Cesium europium chloride (CsEuCl3) exhibits a bandgap of about 2.91 eV. Bi12O15Cl6's bandgap is 2.54 eV.